Consider CsCu2Br3, which has a band gap of 3.89 eV.

The band gap in CuAlBr4 amounts to 4.39 eV.

What is the band gap of Ce3Br(SiS4)2? It is about 2.82 eV.

Cs2PtBr6 exhibits a band gap of 1.88 eV.